Cs4PbI6 ($E_g$ = 3.38 eV) is a wide-gap material.

Cs2SnI5.28Cl0.72's band gap is 1.38 eV.